| composition | unit cell, experimental |
|---|---|
| LiVF6 (R-3, powder) | a = 5 Å, c = 13.33 Å |
| C5H8Br3InP (Pm, 120 K) | 16.3 Å³ per atom |
| K2CuH12Se2O14 (P21/c) | 11.2 Å³ per atom |
| Ir0.965Sb (P63/mmc, 298 K) | a = 4.01 Å, c = 5.52 Å |
| TiSiPt (Pnma, powder) | a = 6.34 Å, b = 3.8 Å, c = 7.34 Å |
| EuCoGe3 (I4mm, BaNiSn3-type tetragonal) | a = 4.32 Å, c = 9.88 Å |
| Re0.6Mo0.4C (Fm-3m, rocksalt) | a = 4.07 Å |
| C6H10N18O2 (P-1, 173 K) | a = 6.37 Å, b = 7.81 Å, c = 8.48 Å |
| MgTiO3 (R-3, ceramic, ilmenite, hexagonal setting) | a = 5.05 Å, c = 13.9 Å |
| CaVBiO5 (Pbca) | a = 5.43 Å, b = 15.56 Å, c = 11.2 Å, 14.8 Å³ per atom |
| BaTiO3 (Amm2) | a = 3.98 Å, b = 5.67 Å, c = 5.69 Å, 12.8 Å³ per atom |
| PbTe (Fm-3m, powder, rock salt, 300 K) | a = 6.46 Å |
| SrNb2O6 (P21/c) | 13.2 Å³ per atom |
| KLaCO4 (Pcca) | a = 5.68 Å, b = 12.38 Å, c = 5.68 Å, 14.3 Å³ per atom |
| Re3C6O6F11 (Pnma) | a = 15.3 Å, b = 13.64 Å, c = 8.16 Å, 16.4 Å³ per atom |
| HfFe6Ge6 (P6/mmm) | a = 5.03 Å, c = 8.01 Å, 13.5 Å³ per atom |
| Ba2In2O5 (Ima2) | a = 16.75 Å, b = 6.1 Å, c = 5.97 Å, 17.0 Å³ per atom |
| NiSbS (P213) | a = 5.93 Å, 17.4 Å³ per atom |
| AgPH6C6N4F6 (P-1, 298 K) | 11.3 Å³ per atom |
| Nb0.832B2 (P6/mmm, 295 K) | a = 3.1 Å, c = 3.32 Å |
| InMoHSeO7 (C2/c, 293 K) | 13.0 Å³ per atom |
| PtSbSe (P213) | a = 6.33 Å |
| LaAu (Pnma, 295 K) | b = 4.82 Å |
| La4Rh3 (I-43d) | a = 8.96 Å, 25.7 Å³ per atom |